Experimental results

- MgB1.84C0.16 (P6/mmm): unit cell (measured) a = 3.059 Å, c = 3.521 Å
- RbMnTe2 (I-4m2): unit cell (measured) a = 4.539 Å, c = 15.055 Å
- C11H12S2 (P-1, 293 K): unit cell (measured) 10.50 Å³ per atom
- CaO (Fm-3m): unit cell (measured) a = 4.812 Å, 13.93 Å³ per atom
- LaFeO3 (Pnma, powder): unit cell (measured) a = 5.562 Å, b = 7.852 Å, c = 5.554 Å
- NiH14C4Br2N2O4 (P21/c, 153 K): unit cell (measured) 11.73 Å³ per atom
- BaMnO3 (R-3m): unit cell (measured) a = 5.663 Å, c = 20.955 Å, 12.93 Å³ per atom
- C9H9N3O2 (P-1, 294 K): unit cell (measured) 9.67 Å³ per atom
- UH4C5N2O7 (P21/c, 173 K): unit cell (measured) 10.89 Å³ per atom
- CaPH5O6 (Cc, 50 K): unit cell (measured) 9.34 Å³ per atom
- Tb2Pd2Mg (P4/mbm): unit cell (measured) a = 7.626 Å
- PrAl20Cr2 (Fd-3m, 298 K): unit cell (measured) a = 14.512 Å, 16.61 Å³ per atom
- Pr2Mn3Cu9P7 (P-6, 173 K): unit cell (measured) a = 9.647 Å, c = 3.851 Å, 14.78 Å³ per atom
- C7H3NO10U2 (P-1, 298 K): unit cell (measured) 13.38 Å³ per atom
- La5Sn3Cl (P63/mcm): unit cell (measured) a = 9.603 Å, c = 6.89 Å, 30.57 Å³ per atom
- Fe3O4 (Fd-3m): unit cell (measured) a = 8.399 Å, 10.58 Å³ per atom
- BaTiO3 (P63/mmc, 6-layer polytype, powder): unit cell (measured) a = 5.726 Å, c = 13.97 Å
- Pd0.322Pt0.678 (Fm-3m): unit cell (measured) a = 3.911 Å
- EuCuBi (P63/mmc, hexagonal ZrBeSi-type, 180 K): unit cell (measured) a = 4.61 Å, c = 8.521 Å
- TaAs (I41md, film, 18.1 nm, (001) face): unit cell (measured) a = 3.447 Å, c = 11.705 Å
- B10H13Cl (P21/c, 143 K): unit cell (measured) 9.89 Å³ per atom
- LiCoO2 (R-3m, powder): unit cell (measured) a = 2.813 Å, c = 14.063 Å
- PdSeTe (P-3m1, CdI2-type 1T, Se/Te disordered, 300 K): unit cell (measured) a = 3.903 Å, c = 4.98 Å
- NpCuPO (P4/nmm, 100 K): unit cell (measured) c = 8.189 Å